Bandgap
- Ge38Sb8I8: 1.16 eV
- Bi4ClI3O4: 1.81 eV
- Pb3.0SBr2.6I1.5: 2.33 eV
- RbI: 6.1 eV
- K2TeI6: 1.38 eV
- Bi5O7I: 2.59 eV
- CsSnI2Br: 1.4 eV
- ZrI2: 0.1 eV
- HgI2 (tetragonal): 2.13 eV
- VI3: 0.7 eV